Experimental results

Q: What formation enthalpy has been measured for C5H4O2S (Pna21, 298.15 K)?
A: -350 kJ/mol.

Q: What formation enthalpy has been measured for EuO (Fm-3m, powder, 298 K)?
A: -607 kJ/mol.

Q: What formation enthalpy has been measured for YTaO4 (C2/c, powder, 298 K)?
A: -2070 kJ/mol.

Q: What formation enthalpy has been measured for YPt (Pnma, powder)?
A: -208 kJ/mol.

Q: What formation enthalpy has been measured for LiSi (I41/a, at 298 K, from hydrogen sorption equilibria)?
A: -37 kJ/mol.

Q: What formation enthalpy has been measured for TiNi3 (P63/mmc)?
A: -175 kJ/mol.

Q: What formation enthalpy has been measured for ScPd (Pm-3m, powder)?
A: -179 kJ/mol.

Q: What formation enthalpy has been measured for TaMn2 (P63/mmc, give or take 0.026, by direct synthesis calorimetry)?
A: -43 kJ/mol.

Task: give the experimental result for ThSiO4 (I41/amd, by oxide melt solution calorimetry).
Answer: formation enthalpy -2120 kJ/mol

Task: give the experimental result for CuTe (Pmmn, give or take 0.016, at 298 K, from the electromotive force of cells).
Answer: formation enthalpy -24 kJ/mol

Q: What formation enthalpy has been measured for AgBr (Fm-3m, at 298 K, from a thermochemical table)?
A: -100 kJ/mol.

Task: give the experimental result for MgO (Fm-3m, 298 K).
Answer: formation enthalpy -602 kJ/mol

Q: What formation enthalpy has been measured for Cs2PuBr6 (Fm-3m, 298.15 K)?
A: -1700 kJ/mol.

Q: What formation enthalpy has been measured for Rh4Sm5 (Pnma, by direct synthesis calorimetry)?
A: -598 kJ/mol.

Task: give the experimental result for UAl3 (Pm-3m, 298 K).
Answer: formation enthalpy -108 kJ/mol

Q: What formation enthalpy has been measured for ScPd (Pm-3m, give or take 0.023, by direct synthesis calorimetry)?
A: -178 kJ/mol.

Q: What formation enthalpy has been measured for CrO3 (Ama2, 298 K)?
A: -587 kJ/mol.

Q: What formation enthalpy has been measured for YF3 (Pnma, 298 K)?
A: -1720 kJ/mol.

Q: What formation enthalpy has been measured for IrGe (Pnma)?
A: -66 kJ/mol.

Task: give the experimental result for Na3Hg2 (P42/mnm, powder, 291 K).
Answer: formation enthalpy -87 kJ/mol

Task: give the experimental result for Pd0.9In0.1 (Fm-3m, 320 K).
Answer: formation enthalpy -23 kJ/mol

Task: give the experimental result for ThCo5 (P6/mmm).
Answer: formation enthalpy -102 kJ/mol

Task: give the experimental result for FePt (P4/mmm).
Answer: formation enthalpy -46 kJ/mol

Task: give the experimental result for Cu0.2Ni2.8Sn (P63/mmc, 298 K).
Answer: formation enthalpy -93 kJ/mol

Task: give the experimental result for FeWO4 (P2/c, powder, 298.15 K).
Answer: formation enthalpy -1160 kJ/mol

Q: What formation enthalpy has been measured for NbAl1.48Cu0.52 (P63/mmc, 298 K)?
A: -139 kJ/mol.

Q: What formation enthalpy has been measured for ScS (Fm-3m, powder, 298 K)?
A: -413 kJ/mol.

Q: What formation enthalpy has been measured for Hg2Cl2 (I4/mmm)?
A: -265 kJ/mol.

Q: What formation enthalpy has been measured for NpCl4 (I41/amd, 298 K)?
A: -988 kJ/mol.

Task: give the experimental result for Ho2O3 (Ia-3, powder, 298 K).
Answer: formation enthalpy -1880 kJ/mol

Q: What formation enthalpy has been measured for Ce2O3 (P-3m1, powder, 298.15 K)?
A: -1810 kJ/mol.

Task: give the experimental result for CaAl12O19 (P63/mmc, 298 K).
Answer: formation enthalpy -10700 kJ/mol